The valence and conduction bands of sodium thiophosphate (Na3PS4) are separated by approximately 4.05 eV.

GeS0.46Se0.54 exhibits a forbidden gap of about 1.36 eV.

SnSe0.67S0.3I0.03 has a forbidden gap of 0.97 eV.

Nickel disulphide ($E_g$ = 0.27 eV) is a narrow-gap material.

For FeC2(SN)2, $E_g$ = 3.2 eV.

The accepted value for the forbidden gap of CaFeOS is 1.43 eV.